The band-gap energy is 0 eV for Cu2MnAl, 0 eV for YbFe2Al10, 0 eV for TaAl, 6.0 eV for yttrium scandium aluminum garnet (Y3Sc2Al3O12), 7.08 eV for gadolinium orthoaluminate and 0 eV for Mo3Al2C.